It takes about 1.0 eV to lift an electron across the gap of IrSe2.

E_g(PdSe) = 0.2 eV.

Ag2BaSnSe4 exhibits a gap of 1.42 eV.

It takes 1.1 eV to lift an electron across the gap of AgIn5Se8.

It takes around 1.26 eV to lift an electron across the gap of CuInGeSe4.

With a gap of 2.62 eV, Li2MgSnSe4 is a semiconductor.

What is the gap of LaFS0.81Se0.19? It is 2.53 eV.

LaFS0.25Se0.75's gap is 2.28 eV.

Going from SnSe to YSeBO2, the gap rises from 0.9 eV to 3.45 eV.